Bandgap
- Nb0.78Ta0.22CuO3: 1.97 eV
- Cu₂ZnGeS₄ (orthorhombic): 2.1 eV
- PrCu₂Si₂: 0 eV
- CuGa0.95In0.05Se2: 1.65 eV
- C₂₂H₁₈NPCuI: 2.3 eV
- Cu₃N: 1.75 eV
- Cu2GeS1.8Se1.2: 1.43 eV
- CuIr₂S₄: 0.15 eV
- Cu₃YS₃: 1.78 eV
- Cu₂HgSnS₄: 0.9 eV